{"formula": "Mg2Si0.3Sn0.7 (Fm-3m, cubic antifluorite, 300 K)", "source": "lab-measured", "Poisson's ratio": 0.19}